Experimental results

[experimental] CeAl3Pd2 (P6/mmm, on a polycrystal): direction of the moments = in the basal plane